Values from experiment

formula	value (measured) [K]
Co23B6 (Fm-3m, powder): Ferrimagnetic ordering (Curie) temperature of Co23B6 with about 3 of the 23 Co atoms replaced by Mn (nominal Mn3Co20B6)	550
TaSe2 (P63/mmc, 3-layer polytype): Superconducting onset temperature of TaSe2 after the change from 2H to 3R (R3m) stacking (absolute value; the source quotes about 0.15 K for 2H)	3.2
FeSe (P4/nmm, film): Approximate magnetic ordering temperature (probably antiferromagnetic) of a metallic, one-unit-cell film of hexagonal NiAs-type FeSe, inferred indirectly from the onset of photoemission band shifts on cooling	300
Cr4InCuSe8 (F-43m): Measured magnetic transition temperature of CuInCr4Se8, quoted from 1970 work without the kind of order (later work finds spin-glass-like freezing near this temperature)	14
MnO2 (Fd-3m, powder): Néel temperature of spinel-type λ-MnO2: long-range antiferromagnetic order with propagation vector (1/2 1/2 1/2) sets in below it	32
MnNiSb (F-43m, polycrystal): Curie temperature (approximate) of the minority ferromagnetic clusters with 93% of the Ni in NiMnSb replaced by Cu	76
MnPSe3 (R-3, film, 9 layers): Néel temperature (in-plane Néel-type antiferromagnetic order) of a nine-layer (0001) MnPSe3 sheet, slightly lower than the 68 K of the bulk crystal	66
MnTe (P63/mmc, 11 K): Exchange integral J3/kB between third-nearest Mn neighbours (adjacent Mn planes, diagonal) in antiferromagnetic MnTe, from a Heisenberg fit to measured spin waves; negative favours antiparallel spins	-2.87
Fe3GeTe2 (P63/mmc, film, 2 layers): Ferromagnetic Curie temperature of a two-layer Fe3GeTe2 sheet (out-of-plane easy axis), lowered from about 220 K in the bulk	180
Zr(Fe2Si)2 (P42/mnm, polycrystal): Temperature below which weak short-range magnetic order (dominantly antiferromagnetic interactions) appears in unsubstituted ZrFe4Si2, the x = 0 member of the ZrFe4(Si1-xGex)2 series	6
Fe2As (P4/nmm): Néel temperature (antiferromagnetic order) of tetragonal Fe2As-type FeMnAs, that is Fe2As with half of its Fe replaced by Mn; the Mn occupies the square-pyramidal site and the Fe stays on the tetrahedral site	463
CoPt3 (Pm-3m, polycrystal): Chemical order-disorder temperature (Cu3Au-type L12 order below, disordered fcc above) of CoPt3 with half of the Co replaced by Cu (Co0.5Cu0.5Pt3)	1153
MnSe2 (Pa-3, powder): Néel temperature of pyrite-type MnSe2: first-order transition from the paramagnet to commensurate square-wave antiferromagnetic order (k = [1/3 0 1], magnetic cell tripled along one cube axis)	49
BaCoF4 (Cmc21): Néel temperature of bulk BaCoF4, below which the Co spins form a collinear antiferromagnet with the moments along the polar c axis (5.85 Å); the antiferromagnetic coupling is strongest within the puckered (010) sheets, and two stackings of the sheets (phases A and B) order at this same temperature	69.6
CeTe2 (P4/nmm): Onset temperature of short-range ferromagnetic order within the CeTe layers, above the Néel point, in CeTe2 with 7.5% of its Te sites vacant (CeTe1.85); the temperature itself, not a shift	6.1
VO2 (P42/mnm, polycrystal): Temperature, on heating, of the metal-insulator transition from the V-V dimerised monoclinic (M2) phase to rutile with 10% of V replaced by Ti; up from 342 K (M1 to rutile) in pure VO2	350
BiI (C2/m): Temperature of the first-order stacking-order transition on cooling, from beta-Bi4I4 (C2/m, single-layer stacking, stable above) to alpha-Bi4I4 (C2/m, double-layer stacking, stable below); the reverse occurs at about 303 K on heating	297
EuGa4 (I4/mmm): Néel temperature (antiferromagnetic order of Eu) of EuGa4 with no Al, the x = 0 end of the Eu(Ga1-xAlx)4 series	16.2
FeCo2Ge (Fm-3m, polycrystal): Ferromagnetic Curie temperature of Co2FeGe with 1 Co atom in 16 replaced by Mn (Co1.875Mn0.125FeGe); 981 K is listed without Mn	1002
Ce(GaPd)2 (P4/nmm, polycrystal): Temperature below which tetragonal CePd2Ga2 distorts to a lower-symmetry structure under 3 GPa of hydrostatic compression (up from 125 K at ambient pressure)	195
Fe (Im-3m): Curie temperature of pure bcc iron, at which ferromagnetic order (spins parallel) gives way to paramagnetism on heating	1043.2
MnAsRh (P-62m): Curie temperature of the spin-canting transition, on cooling, from the high-temperature antiferromagnetic phase to the phase with a ferromagnetic component	176.5
PbO (Pbcm, powder): Temperature of the reversible transition between P4/nmm PbO (litharge, stable below) and Pbcm PbO (massicot, stable above), from the measured pressure-temperature boundary extrapolated to ambient pressure	816
NaNbO3 (Pm-3m, powder): Ordering temperature of the antiphase (R-point) octahedral tilts in NaNbO3: the orthorhombic Cmcm phase lies below it and turns into tetragonal P4/mbm above it on heating, on the way to cubic Pm-3m	865